Sr₂GeSe₄ is a semiconductor. Its band gap is 2.0 eV. The band gap of Rh₂Sr is 0 eV, as it is metallic. SrCd₂P₂'s band gap is 1.29 eV. Eg(Sr₂SiS₄) = 4.35 eV.